What is the band gap of ZrZn2? It has none, as it is a metal. The band gap of barium zirconium sulfide (BaZrS3) (1.81 eV) is narrower than that of BaZr0.84Fe0.16O3 (3.0 eV). BaZr0.5Sn0.5O3 is known to have a band gap of approximately 4.2 eV. For RbCuZrS3, the band gap is 1.44 eV. With a band gap of 3.65 eV, zirconium titanate is a wide-gap material. NiZr is a metallic conductor, and has no band gap. Zirconium disilicide (ZrSi2) is metallic, so its band gap is 0 eV. For zirconium disulfide, the band gap is about 1.68 eV. Ba2Hf0.96Zr1.04S6 is a semiconductor. Its band gap is around 1.92 eV.